Reported measurements

According to lab measurements, CdS (P63mc, film, optical absorption) has a band gap of 2.35 eV. In the laboratory, YCuOSe (P4/nmm, powder, tetragonal layered LaCuOS-type, diffuse reflectance) shows a band gap of 2.58 eV. In the laboratory, Ag6PS5Br (F-43m, powder, UV-vis-NIR diffuse reflectance) shows a band gap of 1.95 eV. According to lab measurements, Cu1.95Zn1.00Ge0.37Si0.64Se4 (Pc, diffuse reflectance) has a band gap of 1.78 eV. In the laboratory, Cs2AgBi0.3Sb0.7Br6 (Fm-3m, film, photothermal deflection spectroscopy) shows a band gap of 2.1 eV. According to lab measurements, Cd(LuS2)2 (Fd-3m, powder, optical, 300 K) has a band gap of 2.5 eV. According to lab measurements, Li0.1Zn0.9Ge1.1Ga0.9N3 (P63mc, diffuse reflectance) has a band gap of 3.1 eV. In the laboratory, LiIn(IO3)4 (P-1, optical diffuse reflectance) shows a band gap of 4.27 eV. According to lab measurements, Pb0.9978Ca0.0022S (Fm-3m, film, optical absorption edge, 295 K) has a band gap of 0.38 eV. In the laboratory, Ga2Se3 (F-43m, derivative of the reflectance spectrum, 295 K) shows a band gap of 1.92 eV. In the laboratory, BaZr0.5Sn0.5O3 (Pm-3m, UV-vis diffuse reflectance at room temperature) shows a band gap of 4.2 eV. In the laboratory, GaAs0.9703N0.0297 (F-43m, film, absorption edge measured at 25-297 K, 0 K) shows a band gap of 1.15 eV. In the laboratory, Fe2O3 (R-3c, film, corundum, UV-Vis-IR absorption, 300 K) shows a band gap of 2.1 eV. According to lab measurements, Gd4Ti(SeO)4 (C2/m, polycrystal, transport gap: twice the Arrhenius activation energy of conductivity below 300 K) has a band gap of 0.38 eV. According to lab measurements, Bi4Ti3O12 (Aea2, film, Aurivillius layered, pseudo-orthorhombic, spectroscopic ellipsometry, 300 K) has a band gap of 3.55 eV. According to lab measurements, Al0.38Ga0.62As (P63mc, photoluminescence peak, 2 K) has a band gap of 1.81 eV.